Band gap
- tin hexaselenohypodiphosphate: 1.73 eV
- KAg₂PS₄: 2.92 eV
- LaRhP: 0 eV
- KB₃P₂S₁₀: 3.49 eV